Table 8. Band gap of some solids
Material	Eg (eV)
Li2Ti6O13	3.52
Rb1.56Ni0.78Ti7.22O16	2.45
TiS3	1.07
TiGa3	0
Ba2ZrTiO6	3.3
Ti3Bi	0